Table 6. Forbidden gap of some solids
Material	E_g (eV)
Cu2.06Zn1.02Ge0.57Si0.41Se4	1.54
EuCdGeS4	2.5
SrPdGe3	0
Mn5Ge3	0
Cu1.96Zn0.99Ge0.28Si0.74Se4	1.86
SrNi2Ge2	0